Table 1. Gap of some solids
Material	Eg (eV)
SrAl₂O₄	6.5
La₃TaO₇	4.6
Y₃Fe₅O₁₂	2.8
CdO	0.84
NiO	3.85
Sr₂MnGe₂O₇	3.5